How wide is the band gap in AgH₃C₄IN? It's about 2.92 eV.

Ag₈SiSe₆ and AgI (wurtzite) have band gaps of 0.97 and 3.0 eV, respectively.

How wide is the band gap in AgMnO₂? It's 1.43 eV.

Another example is AgIn₅S₈, with a band gap of 1.8 eV.

Silver chromate is characterized by a band gap of approximately 1.8 eV.

Ag₂GeS₃ has a 1.98 eV band gap.

The band gap of AgLu is 0 eV, as it is metallic.

Silver gallium ditelluride is characterized by a band gap of 1.32 eV.

Sr₃Sc₂Ag₂Se₂O₅ has a band gap of 2.4 eV.